| Compound | Bandgap (eV) |
|---|---|
| RbF | 10.3 |
| RbTiPO₅ | 3.35 |
| Rb₂Ba(MoO₄)₂ | 4.4 |
| RbCuZrSe₃ | 0.95 |